What is the band gap of RbSb? It is around 0.88 eV.

Another example is RbI, with a band gap of 6.1 eV.

How wide is the band gap in RbPb₂Nb₃O₁₀? It's 2.6 eV.

RbHfCuS₃ (E_g = 1.7 eV) is a semiconductor.